Band gap
- CdSnSBr2: 2.72 eV
- CsCdGdSe3: 2.6 eV
- CdCNi3: 0 eV
- CdTl2Se4: 0.84 eV
- CdAs2: 1.0 eV
- CdGaInS4: 2.58 eV
- Cd0.245Hg0.755Te: 0.14 eV
- CdCl2: 6.4 eV
- Cd(InTe2)2: 1.15 eV
- Cu2CdSnS4: 1.38 eV